For Li2SnTeO6, the band gap is 4.0 eV. $E_g$(LiBO2) = 7.56 eV. Li0.2Na0.8AsSe2 is a semiconductor. Its band gap is 1.57 eV. Li3VO4 and LiI have band gaps of 3.87 and 6.1 eV, respectively. LiC12 is a metal, with no band gap.